BaPd(IO3)4 possesses a band gap of 1.97 eV. RbAu(IO3)4 has a 2.5 eV band gap. CsSnIBr2 exhibits a band gap of 1.65 eV. The band gap of TlI is around 2.8 eV. What is the band gap of Cs2PbI2Cl2? It is 3.04 eV. Another example is Pb0.9Cd0.1I2, with a band gap of about 2.4 eV. The band gap of CrI3 is 1.2 eV. BiI is a narrow-gap material with a band gap of about 0.14 eV. The accepted value for the band gap of Cs2PtI6 is 1.3 eV. For Cs2SnI5.28Cl0.72, Eg = 1.38 eV.